How wide is the band gap in potassium iodate (KIO3)? It's 4.02 eV. The band gap of K2HC3N3O3 is around 4.94 eV. K0.8Fe1.6Se2 possesses a band gap of approximately 0.5 eV. What is the band gap of KSbP2S6? It is 2.9 eV.